Forbidden gap
- Ba₂Si₅N₈: 4.43 eV
- Ba₅In₄Te₄S₇: 2.13 eV
- Ba₂ZnS₃: 3.18 eV
- BaTi₄O₉: 3.7 eV